For Cu₇GeSe₅I, the band gap is 1.37 eV. For CuTeI, $E_g$ = 1.4 eV.